Some typical values of the band gap are 0 eV for Mn₃P, 0.28 eV for MnP₄ (C2/c), 2.1 eV for ZnSiP₂, 2.3 eV for Al1.04In0.96P2, 2.3 eV for Rb₆(PS₅)(P₂S₁₀), 0.17 eV for As0.72P0.28, 0 eV for LuNi₄P₂, 0.68 eV for EuMn₂P₂, 2.1 eV for GaAs0.4P0.6 and 0 eV for Mo₃P.